Scandium monocarbide is a metallic conductor, and has no bandgap. Take the bandgap of Na₂Ca₂(CO₃)₃ to be 6.05 eV. YB₂C₂ has no bandgap: it is a metal. SrC₆ is a metal ($E_g$ = 0 eV).